compound	value (lab-measured) [1e3 K per unit x]
LaNbO4 (I41/a, polycrystal): Fall of the second-order monoclinic (fergusonite) to tetragonal (scheelite) transition temperature per unit As fraction x in LaNb1-xAsxO4, from a linear fit up to x = 0.20 (positive means As lowers it, here by 16.7 K per 1% of Nb replaced)	1.67